Palladium silicide (Pd2Si) is a metal ($E_g$ = 0 eV).

CsCdSmSe3 ($E_g$ = 2.47 eV) is a semiconductor.

The accepted value for the band gap of rhenium selenide sulfide (ReSeS) is about 1.39 eV.

NaInS1.5Se0.5 is a semiconductor with a band gap of 2.89 eV.

Pd17Se15 is a metallic conductor, and has no band gap.

CuGaSnSe4 is known to have a band gap of 1.42 eV.